How wide is the band gap in magnesium telluride? It's around 3.5 eV. Another example is magnesium selenide (MgSe), with a band gap of about 4.05 eV. The conduction band of Mg₂YVO₆ lies around 2.9 eV above its valence band. For Mg₂Cu, the band gap is zero. LaMgNi₄ is metallic, so its band gap is 0 eV. Eg(MgCu₂O₃) = 1.0 eV. Eg(MgYb₂S₄) = 2.5 eV. Magnesium silicon phosphide exhibits a band gap of 2.03 eV. Going from magnesium wolframate (MgWO₄) to magnesium metasilicate, the band gap rises from 4.06 eV to 8.8 eV.